dysprosium
Band gap: 0 eV

DyNiSb
Band gap: 0.13 eV